Task: give the experimental result for ReH4NO4 (I41/a, 60 K).
Answer: unit cell a = 6.002 Å, c = 12.403 Å, 11.17 Å³ per atom

Task: give the experimental result for HgI (I4/mmm, 150 K).
Answer: unit cell a = 4.897 Å, c = 11.649 Å

Task: give the experimental result for C3H4N3 (P21/c, 93 K).
Answer: unit cell 9.10 Å³ per atom

Task: give the experimental result for Ni0.86Co0.11Bi0.99As1.02O5 (P-1).
Answer: unit cell c = 6.829 Å

Task: give the experimental result for C7H9AuN4S2 (P-1, 100 K).
Answer: unit cell 12.39 Å³ per atom

Task: give the experimental result for C7H4N (C2/c, 223 K).
Answer: unit cell 10.88 Å³ per atom

Task: give the experimental result for CuClLaTa2O7 (Pbam, powder, orthorhombic layered perovskite superstructure, 1.8 K).
Answer: unit cell a = 7.766 Å, b = 7.764 Å, c = 11.737 Å

Q: What unit cell has been measured for Zr3InC2 (P63/mmc)?
A: a = 3.352 Å, c = 20.252 Å.